Experimental results

[lab-measured] PbSe (Fm-3m, 300 K): thermal conductivity = 2 W/(m K)
[lab-measured] Bi2Se3 (R-3m, in the basal plane, subtracted, 300 K): thermal conductivity = 1.74 W/(m K)